The valence and conduction bands of TlSn2I5 are separated by about 2.14 eV.

NaSnP (Eg = 0.95 eV) is a semiconductor.

With a band gap of 3.3 eV, CsSn2Br5 is a wide-gap material.

What is the band gap of SnS0.1Se0.9? It is 0.86 eV.

Cu6Sn5 has no band gap: it is a metal.

Another example is SnCl2, with a band gap of about 3.9 eV.